What is the bandgap of HoMo₆S₈? It has none, as it is a metal. For PbTe0.6Se0.35S0.05, the bandgap is approximately 0.31 eV. HfS₂ is known to have a bandgap of 1.96 eV. For K₂Sn₂S₈, $E_g$ = 2.16 eV. Take the bandgap of ScCuS₂ to be around 2.05 eV. EuErCuS₃ is known to have a bandgap of 1.93 eV.